| Compound | Band gap (eV) |
|---|---|
| Cs3Sb0.26Bi1.74Cl9 | 2.95 |
| SrPt2Sb2 | 0 |
| YbOs4Sb12 | 0 |
| chromium diantimonide (CrSb2) | 0.16 |
| GaAs0.5Sb0.5 | 0.81 |
| AgPbSbS3 | 1.5 |
| U3Ni3Sb4 | 0.27 |
| Nb5Sb4 | 0 |
| Ti3Sb | 0 |
| Ca(ZnSb)2 | 0.26 |